RhP
Bandgap: 0 eV

Ce2RhIn8
Bandgap: 0 eV

Rh
Bandgap: 0 eV

B4Rh4Sm
Bandgap: 0 eV

RhZr
Bandgap: 0 eV

B4Rh4Tm
Bandgap: 0 eV